Consider KClO3, which has a band gap of 8.0 eV.

The band gap of KBr is approximately 7.4 eV.

K2PdCl4 is a semiconductor with a band gap of around 1.83 eV.

The conduction band of KBa2SnS4Cl lies approximately 2.3 eV above its valence band.